La2Si2O7 (P41) | lab-measured | unit cell a = 6.838 Å, c = 24.736 Å, 13.14 Å³ per atom
Sn2Pt (Fm-3m) | lab-measured | unit cell a = 6.433 Å, 22.19 Å³ per atom
(NH4)2NaCrF6 (Fm-3m) | lab-measured | unit cell a = 8.447 Å
RuPt3 (Fm-3m) | lab-measured | unit cell a = 3.88 Å
Ca3ReO5Br2 (Pnma, orthorhombic Type I, Pnma setting, 300 K) | lab-measured | unit cell a = 12.122 Å, b = 5.645 Å, c = 11.22 Å
Ca(AlSi)2 (P-3m1) | lab-measured | unit cell a = 4.13 Å, c = 7.145 Å
ZnH6C2 (P21/c, 150 K) | lab-measured | unit cell 10.61 Å³ per atom
HgI (I4/mmm, 150 K) | lab-measured | unit cell a = 4.897 Å, c = 11.649 Å, 34.92 Å³ per atom
Lu4Zn5Ge6 (Cmc21) | lab-measured | unit cell a = 4.179 Å, b = 18.368 Å, c = 15.05 Å
Cd0.93Ni0.07O (Fm-3m, film) | lab-measured | unit cell a = 4.667 Å
CeIrIn (P-62m) | lab-measured | unit cell a = 7.578 Å, c = 4.056 Å
CoHg(SeCN)4 (I-4) | lab-measured | unit cell c = 4.621 Å
Bi4Ti2.95W0.05O12.05 (Aea2, doped, orthorhombic Aurivillius (m = 3), B2cb, 295 K) | lab-measured | unit cell a = 5.416 Å, b = 32.859 Å
Sr9Zn4Cu2O14 (C2/m) | lab-measured | unit cell 15.44 Å³ per atom
YbOs2Si2 (I4/mmm) | lab-measured | unit cell a = 4.115 Å, c = 9.616 Å
C8H10O3 (P-1, 293 K) | lab-measured | unit cell 9.62 Å³ per atom
DyMnPO (P4/nmm) | lab-measured | unit cell a = 3.904 Å, c = 8.469 Å
Pb4Fe3O8Cl (P4/mmm, powder, 295 K) | lab-measured | unit cell a = 3.915 Å, c = 15.309 Å
Sn0.99Al0.01O2 (P42/mnm, nanostructure) | lab-measured | unit cell a = 4.739 Å, c = 3.185 Å
LuVO4 (I41/amd, 296 K) | lab-measured | unit cell a = 7.024 Å, c = 6.229 Å
Nb3Rh0.95Co0.05 (Pm-3n) | lab-measured | unit cell a = 5.135 Å
Nb3Sn (Pm-3n, cubic A15, 300 K) | lab-measured | unit cell a = 5.293 Å
V4O7 (P-1) | lab-measured | unit cell 9.82 Å³ per atom
Cs2Hg3S4 (Ibam, 293 K) | lab-measured | unit cell a = 6.278 Å, b = 11.601 Å, c = 14.431 Å, 29.19 Å³ per atom
C2H3N (P21/c, 293 K) | lab-measured | unit cell 9.72 Å³ per atom
SrH12Cl2O6 (P321) | lab-measured | unit cell a = 7.96 Å, c = 4.124 Å, 10.78 Å³ per atom
UIN (P4/nmm) | lab-measured | unit cell a = 3.99 Å, c = 9.206 Å, 24.43 Å³ per atom
LaBr2 (P63/mmc) | lab-measured | unit cell a = 4.099 Å, c = 13.9 Å
HfSiPd (Pnma) | lab-measured | unit cell a = 6.57 Å, b = 3.874 Å, c = 7.565 Å, 16.05 Å³ per atom
Dy3InN (Pm-3m) | lab-measured | unit cell a = 4.786 Å
NiP4H26C4N4O16 (P-1, 301 K) | lab-measured | unit cell 8.83 Å³ per atom
Pr3Sb5O12 (I-43m) | lab-measured | unit cell a = 11.036 Å, 16.80 Å³ per atom